Laboratory data

| formula | melting point [K], experimental |
|---|---|
| Pb2WO5 (C2/m) | 1208 |
| C3H5N2OCl (P21/c) | 391 |
| NdBO3 (P-1, polycrystal) | 1843 |
| KF (Fm-3m) | 1131 |